The band gap in BaNbO(IO3)5 amounts to about 3.64 eV. BaZr0.9999Bi0.0001O3 has a 4.9 eV band gap. The band gap in BaAl2B2O7 amounts to 6.19 eV. For Ba2ThS6, Eg = 2.46 eV.